The band gap in Ga0.85In0.15Se amounts to around 1.89 eV. Consider PbGa₂GeS₆, which has a band gap of 2.37 eV.